The gap is 2.38 eV for MgY₂S₄, 3.1 eV for Li₂SrSnS₄, 2.49 eV for K₃Cu₃Th₂S₇ and 1.92 eV for KAgCdS₂.